Some typical values of the band gap are 3.02 eV for LiLa₃GeS₇, 2.0 eV for HgS, 2.5 eV for Zn0.07Cd0.93S and 2.07 eV for RbSnAsS₅.